Experimental results

compound	unit cell (lab-measured)
C3H3O7N6 (C2/c, 130 K)	11.24 Å³ per atom
H5C4NO3 (P212121, 133 K)	a = 5.427 Å, b = 7.242 Å, c = 12.445 Å, 9.41 Å³ per atom
Nd2Ni5B4 (C2/m)	12.45 Å³ per atom
Na1.95Ca1.05CdSb2 (Pmc21, 170 K)	c = 7.82 Å
C6H3SSe2 (C2/c, 293 K)	15.78 Å³ per atom
VCo3 (P6/mmm)	a = 5.032 Å, c = 12.27 Å, 11.21 Å³ per atom
EuLu2O4 (Pnma, powder)	b = 3.341 Å
TiGaFe2 (Fm-3m)	a = 5.854 Å, 12.54 Å³ per atom
C6H14F4GeS2 (P21/c, 120 K)	c = 11.935 Å
C7H4S2 (Cc, 300 K)	12.58 Å³ per atom
Na4SiO4 (P-1)	12.71 Å³ per atom
Cu2GeSe3 (Imm2)	c = 5.485 Å
KTa0.67Nb0.33O3 (Pm-3m)	a = 3.992 Å
Fe0.899Si1.870Al0.130 (P4/mmm)	a = 2.707 Å, c = 5.18 Å
C9H7N3 (P-1, 100 K)	a = 3.875 Å, b = 8.78 Å, c = 12.177 Å
PbPt2O4 (P-1, powder)	a = 6.116 Å, b = 6.65 Å, c = 5.55 Å
In0.956Cd0.044 (I4/mmm)	c = 4.823 Å
La2NCl3 (Ibam, powder)	a = 6.922 Å, b = 13.758 Å
MnBiO3 (C2/c, 300 K)	a = 9.552 Å, b = 5.627 Å, c = 9.878 Å
PrNiO3 (Pnma)	a = 5.383 Å, b = 7.623 Å, c = 5.413 Å, 11.11 Å³ per atom
Fe2C9O12 (Pm-3, 298 K)	a = 10.546 Å, 12.75 Å³ per atom
Mg14Si5O24 (Pbam)	a = 10.048 Å, b = 14.178 Å, c = 5.868 Å, 9.72 Å³ per atom
GdTiTaO6 (Pnma)	a = 10.98 Å, b = 7.41 Å, c = 5.269 Å
V3Pb2Se5O18 (Pnma, 293 K)	a = 17.013 Å, b = 10.71 Å, c = 9.059 Å, 14.74 Å³ per atom